LaTaON2 has a 2.0 eV band gap.

The band gap of Cr2N is 0 eV, as it is metallic.

NiC2(SN)2 is characterized by a band gap of approximately 2.5 eV.

Mn3As2H26S8N10 ($E_g$ = 2.46 eV) is a semiconductor.

CuN3 is a wide-gap material whose band gap is approximately 4.17 eV.

Mo2N is a metal, with no band gap.